Measured properties

Measurements on NaNiO2 (C2/m, from a peak in the susceptibility, on a powder) yield a Néel temperature of 20 K.

By experiment, one obtains for ErRh2Si2 (I4/mmm, of the Er moments, by vibrating-sample magnetometry, on a polycrystal, for Er) a Néel temperature of 12.8 K.

By experiment, one obtains for Cr2As (P4/nmm) a Néel temperature of 393 K.

Measurements on Ba2CoO4 (P21/c, by neutron diffraction, on a single crystal) yield a Néel temperature of 26 K.

Measurements on HoSnPt (P-62m) yield a Néel temperature of 9.5 K.

By experiment, one obtains for CaMnGe (P4/nmm, roughly, by neutron diffraction) a Néel temperature of 420 K.

By experiment, one obtains for ErFe4Ge2 (P42/mnm, by neutron diffraction, on a polycrystal) a Néel temperature of 42 K.

By experiment, one obtains for Pr2Ru2O7 (Fd-3m, of the Ru moments, from heat capacity and magnetisation, for Ru) a Néel temperature of 165 K.